formula	value (experimental) [meV/atom]
Cu (Fm-3m, 720 K): Enthalpy of mixing of the concentrated, disordered fcc Cu-Au solid solution with 50 at.% Au at 720 K, per atom of alloy, relative to pure solid Cu and Au; negative is exothermic	-53